Laboratory data

GeTe (R3m) | lab-measured | highest zone-centre phonon 123 cm⁻¹
NiO (R-3m, 295 K) | lab-measured | highest zone-centre phonon 399 cm⁻¹
TiBrO (Pmmn, 100 K) | lab-measured | highest zone-centre phonon 598 cm⁻¹
P (Cmce, film, orthorhombic black phosphorus (A17)) | lab-measured | highest zone-centre phonon 470 cm⁻¹
Ca(OH)2 (P-3m1, powder, portlandite) | lab-measured | highest zone-centre phonon 3640 cm⁻¹
CsAuF6 (R-3, powder) | lab-measured | highest zone-centre phonon 640 cm⁻¹
SiP2 (Pa-3) | lab-measured | highest zone-centre phonon 485 cm⁻¹
Ta4Pd3Te16 (C2/m, monoclinic I2/m, 294 K) | lab-measured | highest zone-centre phonon 206 cm⁻¹
MnO (R-3m, 4.3 K) | lab-measured | highest zone-centre phonon 294 cm⁻¹
Zn2PHO5 (P-1) | lab-measured | highest zone-centre phonon 3450 cm⁻¹
Gd2Hf2O7 (Fd-3m, powder) | lab-measured | highest zone-centre phonon 767 cm⁻¹
GaAs0.325P0.675 (F-43m, 300 K) | lab-measured | highest zone-centre phonon 355 cm⁻¹
Na5Pr(WO4)4 (I41/a, powder) | lab-measured | highest zone-centre phonon 935 cm⁻¹
Ba2ZnUO6 (Fm-3m, powder) | lab-measured | highest zone-centre phonon 762 cm⁻¹
BiSbTeSe2 (R3m, 5 K) | lab-measured | highest zone-centre phonon 187 cm⁻¹
As2O3 (P21/c) | lab-measured | highest zone-centre phonon 814 cm⁻¹